Laboratory data

formula, source, unit cell
Mg2CoNi5C2 (Pm-3m), experimental, a = 3.81 Å
"C8H20AuF6N4P (C2/m, 90 K)", experimental, 9.4 Å³ per atom
FePS3 (C2/m), experimental, a = 5.95 Å
"In3Ir (Pnma, 295 K)", experimental, "a = 7.46 Å, b = 8.31 Å, c = 5.31 Å"
PrB2Ru3 (P6/mmm), experimental, "a = 5.55 Å, c = 3.01 Å, 13.4 Å³ per atom"
"NaH3O2 (Pbca, 298.15 K)", experimental, a = 6.21 Å
K0.5Bi0.5TiO3 (P4mm), experimental, "a = 3.91 Å, c = 3.99 Å"
"KCdAu3C6N6 (P312, 295 K)", experimental, "a = 6.86 Å, c = 8.23 Å, 19.7 Å³ per atom"